| Material | Band gap (eV) |
|---|---|
| CsPb2Cl1.77Br3.23 | 3.91 |
| Pb0.4Ca0.3Sr0.3MoO4 | 3.4 |
| Pb3Nb4O13 | 2.95 |
| Sb2PbO6 | 3.54 |